Table 3. Gap of some solids
Material	$E_g$ (eV)
Pb0.94Ge0.06Se	0.28
Hg2GeTe4	0.4
Ce2Ge5Rh3	0
Cu0.88Ga0.815Ge0.17S2	2.15
Li2Ga2GeS6	3.51
Na2MnGe2Se6	1.93